Measurements on Mn3B2O6 (Pnnm) yield a unit cell of a = 4.646 Å, b = 5.658 Å, c = 8.74 Å, 10.44 Å³ per atom.

By experiment, one obtains for Sb0.9Bi0.1SI (Pnma, 300 K) a unit cell of a = 8.53 Å, b = 4.103 Å, c = 10.172 Å.

Measurements on YbInCu4 (F-43m) yield a unit cell of a = 7.158 Å.

By experiment, one obtains for Ca2CuB2H12O12 (P-1, 298 K) a unit cell of 8.40 Å³ per atom.

Measurements on FeNi (P4/mmm) yield a unit cell of a = 2.533 Å, c = 3.582 Å, 11.49 Å³ per atom.

By experiment, one obtains for Na3NpO4 (Fmmm, 298 K) a unit cell of a = 6.673 Å, b = 9.629 Å, c = 13.353 Å, 13.41 Å³ per atom.

By experiment, one obtains for NiCo2O4 (Fd-3m) a unit cell of a = 8.114 Å.

Measurements on Cu2P2O7 (C2/c, powder) yield a unit cell of a = 6.881 Å, b = 8.117 Å, c = 9.161 Å.

Measurements on C6H4O5N2 (P212121, 293 K) yield a unit cell of a = 5.998 Å, b = 9.048 Å, c = 13.244 Å, 10.57 Å³ per atom.

Measurements on La0.9Pb0.1MnO3 (R-3c) yield a unit cell of c = 13.293 Å.

By experiment, one obtains for SrFe3P3O13 (P21/m) a unit cell of 12.16 Å³ per atom.

By experiment, one obtains for Na3MnPCO7 (P21/m) a unit cell of 12.04 Å³ per atom.